Some typical values of the gap are 1.93 eV for Na2MnGe2Se6, 4.07 eV for Li2ZnGeS4, 0 eV for V3Ge, 0.25 eV for Pb0.97Ge0.03Se, 3.27 eV for Li0.5Zn0.5Ge1.5Ga0.5N3 and 3.54 eV for Li0.8Zn0.2Ge1.8Ga0.2N3.